Table 5. Band-gap energy of some solids
Material	$E_g$ (eV)
Hg(CNO)2	4.4
Sr2ZnCu2(SeO)2	2.16